V2O3 is characterized by a band gap of 0.6 eV.

How wide is the band gap in La2Sn2O7? It's 4.5 eV.

The band gap in Sm4Se3O4 amounts to 1.9 eV.

La4Re6O19 has no band gap: it is a metal.